Table 8. Forbidden gap of some solids
Material	Eg (eV)
Ag₂PbSiS₄	1.87
HfS1.6Se0.4	1.73